Reported measurements

When Cs2NaYBr6 (Fm-3m) is measured, the unit cell is a = 11.3 Å.
When DyPo (Fm-3m) is measured, the unit cell is a = 6.214 Å, 29.99 Å³ per atom.
Researchers measured Pb0.920Sr0.080Te (Fm-3m, rock salt) and found that its unit cell is a = 6.492 Å.
When CaPdF6 (R-3) is measured, the unit cell is a = 5.19 Å, c = 14.59 Å, 14.18 Å³ per atom.
When KYTe2O6 (Pnma, 298 K) is measured, the unit cell is a = 13.563 Å, b = 5.991 Å, c = 8.56 Å, 17.39 Å³ per atom.
Researchers measured GePdS3 (C2/m) and found that its unit cell is a = 14.217 Å, b = 3.453 Å, c = 9.079 Å.
When SiH12C4O4 (I41/a) is measured, the unit cell is a = 11.862 Å, c = 5.652 Å, 9.47 Å³ per atom.
Researchers measured Tb3Pd6Sb5 (Pmmn, polycrystal) and found that its unit cell is a = 4.399 Å, b = 13.288 Å.
Researchers measured BaZnBi2 (I4/mmm, powder, tetragonal, isostructural with SrMnBi2) and found that its unit cell is a = 4.853 Å, c = 22.011 Å.
When C5H5N2 (P-1, 298 K) is measured, the unit cell is 9.65 Å³ per atom.
Researchers measured V5B6 (Cmmm) and found that its unit cell is c = 3.058 Å.
Researchers measured Rh3Pb2Se2 (R-3m) and found that its unit cell is a = 5.724 Å.
When BaHfB2O6 (R3c, 295 K) is measured, the unit cell is a = 5.154 Å, c = 33.901 Å, 13.00 Å³ per atom.
When Zr6Co23 (Fm-3m) is measured, the unit cell is a = 11.516 Å, 13.17 Å³ per atom.
Researchers measured AgF2 (Pbca, orthorhombic Pbca) and found that its unit cell is a = 5.568 Å, b = 5.831 Å, c = 5.101 Å.
Researchers measured MnHO2 (P21/c) and found that its unit cell is a = 5.3 Å, b = 5.278 Å, c = 5.307 Å.